BaPtP has no band gap: it is a metal. Another example is yttrium platinum antimonide (YPtSb), with a band gap of 0.16 eV.